SrPdGe3
Band gap: 0 eV

strontium yttrium oxide (SrY2O4)
Band gap: 6.1 eV

Cu2SrSiS4
Band gap: 3.04 eV

SrFe4As12
Band gap: 0 eV